Sr2Cu(ClO)2 is known to have a band gap of 2.0 eV. Ba3FeS4Cl's band gap is about 1.65 eV. Cd4P2Cl3 has a band gap of 2.21 eV. Consider Na3Sn2ClF6, which has a band gap of approximately 3.88 eV.